Values from experiment

In the laboratory, Na2Ca4ZrNbSi4O17F (P21) shows a unit cell of 12.74 Å³ per atom.
According to lab measurements, EuPdSb (Pnma) has a unit cell of a = 7.625 Å.
According to lab measurements, TiFeCo0.25Sb (F-43m, Heusler phase with partly filled 4d site, 300 K) has a unit cell of a = 5.934 Å.
According to lab measurements, Ho10In20Ni9 (P4/nmm) has a unit cell of a = 13.286 Å, c = 9.083 Å, 20.56 Å³ per atom.
According to lab measurements, SnH12C6N2Cl4O2 (P-1, 120 K) has a unit cell of 12.34 Å³ per atom.
In the laboratory, Ni3Se4(ClO5)2 (C2/m, powder) shows a unit cell of a = 7.17 Å, b = 13.7 Å, c = 5.63 Å.
According to lab measurements, MgFe2O4 (Fd-3m) has a unit cell of a = 8.39 Å.
According to lab measurements, Dy2Te4O11 (C2/c) has a unit cell of 14.40 Å³ per atom.
In the laboratory, ZrSiO4 (I41/amd) shows a unit cell of a = 6.636 Å, c = 5.989 Å, 10.99 Å³ per atom.
According to lab measurements, HPb3ClO3 (Pmc21) has a unit cell of a = 5.813 Å, b = 6.921 Å, c = 15.192 Å, 19.10 Å³ per atom.
According to lab measurements, Sn0.08Ca0.92S (Fm-3m) has a unit cell of a = 5.69 Å.
According to lab measurements, Cd0.39Zn0.61S (P63mc, 190 nm) has a unit cell of c = 6.49 Å.